Values from experiment

- CdTe (F-43m): gap (negative if inverted) (measured) 1.6 eV